Reported measurements

Researchers measured PrB6 (Pm-3m, load 0.98 N) and found that its Vickers hardness is 24 GPa.
Researchers measured GdRh3B (Pm-3m, polycrystal) and found that its Vickers hardness is 6.8 GPa.
When NbC (Fm-3m) is measured, the Vickers hardness is 16 GPa.
When Ta0.593Mo0.407 (Im-3m, load 9.81 N, 300 K) is measured, the Vickers hardness is 4.1 GPa.
Researchers measured Nd2SO2 (P-3m1) and found that its Vickers hardness is 5.8 GPa.
When Ti2AlC (P63/mmc, polycrystal) is measured, the Vickers hardness is 4.5 GPa.
When Fe5SiB2 (I4/mcm, polycrystal) is measured, the Vickers hardness is 13 GPa.
Researchers measured LiNbO3 (R3c, (0001) face) and found that its Vickers hardness is 4.5 GPa.
When TiMn2 (P63/mmc, polycrystal, 295 K) is measured, the Vickers hardness is 11 GPa.
Researchers measured AuSn (P63/mmc, load 0.49 N) and found that its Vickers hardness is 1.5 GPa.
Researchers measured FeCr2S4 (Fd-3m, load 0.98 N) and found that its Vickers hardness is 2.5 GPa.
Researchers measured TiAu4 (I4/m, polycrystal, load 2.94 N) and found that its Vickers hardness is 2.8 GPa.
Researchers measured Ni2Pt7 (Fm-3m, load 9.807 N) and found that its Vickers hardness is 2.1 GPa.
When Y2O3 (Ia-3) is measured, the Vickers hardness is 7.5 GPa.
Researchers measured B3Os2 (P63/mmc) and found that its Vickers hardness is 22 GPa.
When MnB (Pnma, polycrystal, 96.2% dense, load 4.9 N) is measured, the Vickers hardness is 16 GPa.
When Pt0.551Rh0.449 (Fm-3m) is measured, the Vickers hardness is 1 GPa.
Researchers measured Tl9SmTe6 (I4/mcm, load 0.196 N) and found that its Vickers hardness is 1.1 GPa.
Researchers measured Pt0.012Mo0.988 (Im-3m, load 9.81 N, 300 K) and found that its Vickers hardness is 3.1 GPa.
When FeS (P-62c) is measured, the Vickers hardness is 2.5 GPa.
Researchers measured Ti0.5Hf0.5C (Fm-3m) and found that its Vickers hardness is 27 GPa.
Researchers measured Hf2Ge (I4/mcm, polycrystal) and found that its Vickers hardness is 9 GPa.
Researchers measured Nb0.73Mo0.27 (Im-3m, load 9.81 N, 300 K) and found that its Vickers hardness is 3 GPa.
Researchers measured B4C (R-3m) and found that its Vickers hardness is 30 GPa.